Values from experiment

formula & method & value [Pb fraction of Sr sites] \\
\hline
SrTiO3 (Pm-3m): Critical Pb fraction xc in Sr1-xPbxTiO3 above which ferroelectric order appears at low temperature, from the fit Tc = 440 K (x - xc)^(1/2) for x up to 0.05 & experiment & 0.002 \\